Laboratory data

compound, source, unit cell
"Mn5O8 (C2/m, powder, 9 K)", lab-measured, a = 10.32 Å
"CuGeO3 (Pmma, orthorhombic uniform (undistorted) phase, Pbmm setting, 300 K)", lab-measured, "a = 4.81 Å, b = 8.47 Å, c = 2.94 Å"